The conduction band of GeO2 (rutile) lies approximately 4.68 eV above its valence band.

Ge3Rh5 is metallic, so its bandgap is 0 eV.

It takes 2.0 eV to lift an electron across the bandgap of Eu3Ag2Ge2Se8.

LaGe is a metal, with no bandgap.

The conduction band of GeV4S8 (F-43m) lies 0.3 eV above its valence band.

RhGe4 is a metal, with no bandgap.

What is the bandgap of Pr2Rh3Ge5? It has none, as it is a metal.

Take the bandgap of Ru2Ge3 (high-temperature) to be 0.34 eV.

Dy(FeGe)2 has a bandgap of 0 eV. It is a metal.

How wide is the bandgap in RbSmGeSe4? It's 2.2 eV.